Energy gap
- MnGa2Se4: 2.5 eV
- HfS0.51Se1.49: 1.35 eV
- RbHgSbSe3: 1.75 eV
- Ba2Cr4GeSe10: 0.64 eV
- SnS1.62Se0.38: 1.79 eV
- AgAlGeSe4: 2.02 eV